Experimental results

Experiments find that Ce3MnBi5 (P63/mcm, 193 K) has a unit cell of a = 9.623 Å, c = 6.442 Å.
Experiments find that Pb3CO5 (Pnma) has a unit cell of a = 22.194 Å, b = 9.108 Å, c = 5.74 Å, 16.12 Å³ per atom.